For NiHf2, the forbidden gap is zero. For Hf3Ge, the forbidden gap is zero. Ta0.5Hf0.5N0.5O1.5 exhibits a forbidden gap of approximately 2.27 eV. For HfOsP, the forbidden gap is zero.